Some typical values of the gap are 0 eV for Y₂Rh₃Sn₅, 0 eV for Sc₃Rh, 0.6 eV for rhodium diselenide, 0 eV for U₂RhIn₈, 0 eV for RhTh and 0 eV for Ce₅Rh₄.